As measured, Nb0.69Mo0.31 (Im-3m, 298 K) is found to have an elastic constant C12 of 143.9 GPa.
As measured, Fe2SiO4 (Pnma) is found to have an elastic constant C12 of 97.9 GPa.
As measured, Fe3O4 (Fd-3m) is found to have an elastic constant C12 of 148.3 GPa.
As measured, Na (Im-3m, 300 K) is found to have an elastic constant C12 of 6.47 GPa.
AlN (P63mc, 300 K) was studied experimentally, and its elastic constant C12 equals 148.5 GPa.
As measured, KTaO3 (Pm-3m, cubic perovskite) is found to have an elastic constant C12 of 102.7 GPa.
As measured, Ta (Im-3m, 300 K) is found to have an elastic constant C12 of 157.4 GPa.
PbTiO3 (P4mm, perovskite, 300 K) was studied experimentally, and its elastic constant C12 equals 97 GPa.